What is the gap of Cu2MgSn3S8? It is approximately 1.65 eV. CuAlGaO4 is a semiconductor. Its gap is 1.87 eV. Another example is Li3CuO3, with a gap of 0.88 eV. How wide is the gap in CsCu5S3? It's 1.41 eV. It takes 3.04 eV to lift an electron across the gap of Cu2SrSiS4. For CuCo2O4, the gap is 1.38 eV.